Measured properties

| compound | Vickers hardness [GPa], experimental |
|---|---|
| Cu (Fm-3m, polycrystal, load 9.81 N) | 0.44 |
| ReB2 (P63/mmc) | 30 |
| AlRu (Pm-3m) | 3 |
| TiPt (Pmma, polycrystal, load 4.9 N) | 3.1 |